Measured properties

## U (Cmcm, 300 K)
Lab-measured results
elastic constant C22: 199 GPa

## LiNiPO4 (Pnma, 295 K)
Lab-measured results
elastic constant C22: 192.6 GPa

## Mg2SiO4 (Pnma)
Lab-measured results
elastic constant C22: 235.3 GPa

## SnSe (Pnma)
Lab-measured results
elastic constant C22: 59.7 GPa

## P (Cmce, orthorhombic black phosphorus)
Lab-measured results
elastic constant C22: 70 GPa

## KY(WO4)2 (C2/c)
Lab-measured results
elastic constant C22: 176.8 GPa

## InI (Cmcm)
Lab-measured results
elastic constant C22: 20.4 GPa

## KGd(WO4)2 (C2/c)
Lab-measured results
elastic constant C22: 171.7 GPa